The band gap in AgCdAsS₃ amounts to around 2.2 eV.

Disilver chromate (Ag₂CrO₄) has a 1.8 eV band gap.

The conduction band of Ag0.65Bi0.45I2 lies 1.5 eV above its valence band.

ErAgGe has no band gap: it is a metal.

For Ag₂BaSnSe₄, the band gap is around 1.42 eV.

AgIn(WO₄)₂ is a wide-gap material. Its band gap is about 3.12 eV.

What is the band gap of Ag₅Cd₈? It has none, as it is a metal.

Disilver sulfate is characterized by a band gap of 3.86 eV.

The valence and conduction bands of AgAl0.2Ga0.8O2 are separated by about 2.31 eV.

The band gap in Cs₂FeAgCl₆ amounts to about 1.55 eV.